Co0.3333TiS2 is metallic, so its forbidden gap is 0 eV. Titanium monoarsenide (TiAs) has no forbidden gap: it is a metal. What is the forbidden gap of Rb3Ti3P5O20? It is approximately 3.54 eV. Another example is Cs2TiAg2S4, with a forbidden gap of about 2.44 eV.